| Compound | Band gap (eV) |
|---|---|
| NdFeO3 | 2.06 |
| Nd2O3 | 4.6 |
| Nd3WO6Cl3 | 3.66 |
| NdCuTeO | 2.26 |
| Ne | 21.58 |
| LaNi5 | 0 |
| Sr4Sc2O6Ni2P2 | 0 |
| Ni | 0 |
| NiAl2O4 | 3.34 |
| LiNiO2 | 0.4 |